- Si(NiO2)2 (Fd-3m, 296 K): Polyhedral bulk modulus (-V dP/dV) of the NiO6 octahedron in spinel Ni2SiO4 under hydrostatic pressure (not biaxial strain), from a linear fit of measured octahedral volumes between 1 atm and 38.2 kbar at 23 C; positive means the octahedron shrinks as pressure rises; uncertainty 0.1 Mbar: value (lab-measured) 1.7 Mbar
- TiSi2 (Fddd, powder, along c): Compression of the c axis (8.55 A) of C54 TiSi2 under hydrostatic pressure: linear modulus Bc = -c dP/dc, the inverse of the linear compressibility (positive: the axis shortens): value (lab-measured) 5.59 Mbar
- Ir (Fm-3m, powder): Pressure up to which Ir was seen to stay fcc, with no phase transition or distortion, under quasi-hydrostatic compression (the highest pressure reached, so a lower bound on the stability range and not a transition pressure): value (lab-measured) 1.4 Mbar